The bandgap is 2.0 eV for CrPS4 (C2), 1.5 eV for Zn3P2, 2.08 eV for CsPbPSe4, 1.23 eV for TlBiP2Se6, 1.4 eV for AgBi(PSe3)2, 1.35 eV for Cu3PSe4, 2.02 eV for CdP2, 2.45 eV for AlP, 0.19 eV for As0.41P0.59 and 4.96 eV for Mg3Pb3TeP2O14.